Some typical values of the forbidden gap are 1.63 eV for EuScCuS3, 0 eV for Sc, 0 eV for ScAs, 2.09 eV for Ba3Sc0.5In1.5O5Cu2S2, 0 eV for ScPt2 and 0 eV for ScAu.